Energy gap
- Sr₂ZnCu₂(SO)₂: 2.7 eV
- Sr₂Sb₂O₇: 4.0 eV
- SrGa₂Te₄: 0.93 eV
- Sr: 0 eV
- Sr₂ScO₃CuS: 3.17 eV
- Sr₃Al₂O₆: 6.3 eV
- SrCdGeS₄: 2.6 eV
- SrTiN₂: 1.63 eV
- Sr(ZnSb)₂: 0.27 eV
- Sr3.00N0.92O0.060Sb1.00: 1.15 eV